GeLaPt is a metal (E_g = 0 eV). PtSb2's band gap is around 0.1 eV. The conduction band of PtS2 lies about 0.95 eV above its valence band. Ce3Pt3Sb4 is characterized by a band gap of around 0.08 eV. What is the band gap of Pt3In2? It has none, as it is a metal. For ScPt2, the band gap is zero. UPtGa is a metal (E_g = 0 eV). PtGa2 is metallic, so its band gap is 0 eV. Lu0.5Pr0.5VO4 is a wide-gap material. Its band gap is 3.21 eV. The valence and conduction bands of BaPrCuS3 are separated by 2.1 eV.